For LaCrO3, Eg = 3.21 eV.

The valence and conduction bands of La2Te3 are separated by 1.4 eV.

The band gap of LaRhP is 0 eV, as it is metallic.

The band gap of La3NbO7 is around 3.9 eV.

LaMnPO exhibits a band gap of 1.0 eV.

With a band gap of around 2.17 eV, LaBiFe2O6 is a semiconductor.